What is the band gap of LaPt2B2C? It has none, as it is a metal.

LaI3 is a wide-gap material. Its band gap is 3.3 eV.

LaRh2 is metallic, so its band gap is 0 eV.

What is the band gap of LaPd3? It has none, as it is a metal.